Another example is YP, with a bandgap of about 1.0 eV. For KEuPSe₄, the bandgap is 1.88 eV.